Measured properties

By experiment, one obtains for CoCu2SnSSe3 (I-42m, 97% dense, 295 K) a transverse speed of sound of 1.991 km/s.